Laboratory data

C (Fd-3m): Phonon deformation potential q of diamond's zone-centre optical mode (omega0 = 1333 cm-1): change in the squared frequency per unit normal strain along one cube axis perpendicular to the vibration, with the other strains held fixed, in units of omega0^2. Tensile strain is positive, so the negative value means that tension softens the mode by measurement -> value -1.77 omega0^2 per unit strain